| Compound | Eg (eV) |
|---|---|
| Na2ZnSe2 | 2.9 |
| Zn3Pb3TeV2O14 | 3.68 |